Laboratory data

- FeMoO4 (C2/m, 298.15 K): standard entropy (experimental) 129.3 J/(mol K)
- KIO3 (P1, 298.15 K): standard entropy (experimental) 152 J/(mol K)
- TlAgTe (Pnma, 298 K): standard entropy (experimental) 178.7 J/(mol K)
- Mg2TiO4 (Fd-3m, 298 K): standard entropy (experimental) 111.2 J/(mol K)
- MgTiO3 (R-3, 298.15 K): standard entropy (experimental) 74.6 J/(mol K)
- CaMg3(CO3)4 (R32, 298.15 K): standard entropy (experimental) 299.6 J/(mol K)
- H4NClO4 (Pnma, powder, 298.15 K): standard entropy (experimental) 184.2 J/(mol K)
- HfO2 (P21/c, 298.15 K): standard entropy (experimental) 59.31 J/(mol K)
- Al2SiO5 (Pnnm, 298.15 K): standard entropy (experimental) 91.44 J/(mol K)
- RbBO2 (R-3c, 298.15 K): standard entropy (experimental) 94.28 J/(mol K)
- Si (Fd-3m, 298.15 K): standard entropy (experimental) 18.81 J/(mol K)